For Ca3Pd4Bi8, the band gap is zero. Take the band gap of Ca0.95Mn0.05MoO4 to be about 3.76 eV. CaMnO3 has a band gap of around 1.55 eV. LiCaAlF6 is known to have a band gap of approximately 12.65 eV.